Q: What electron affinity has been measured for Zn3P2 (P42/nmc)?
A: 3.6 eV.